The valence and conduction bands of tetraarsenic tetrasulfide (As4S4) are separated by 2.5 eV. NdZnAsO is known to have a band gap of 1.9 eV. KSnAs has a band gap of about 0.65 eV. The accepted value for the band gap of Ba2As2S5 is 2.02 eV. With a band gap of approximately 0.86 eV, barium manganese arsenide (BaMn2As2) is a semiconductor. SrRbFe4As4 is a metal ($E_g$ = 0 eV).